{"formula": "BeS (F-43m)", "source": "lab-measured", "bulk modulus [GPa]": 105}
{"formula": "CaCO3 (Pnma)", "source": "lab-measured", "bulk modulus [GPa]": 66.5}
{"formula": "BaTiSi3O9 (P-6c2, benitoite, low-pressure hexagonal)", "source": "lab-measured", "bulk modulus [GPa]": 117.9}
{"formula": "MoB2 (R-3m, powder)", "source": "lab-measured", "bulk modulus [GPa]": 314}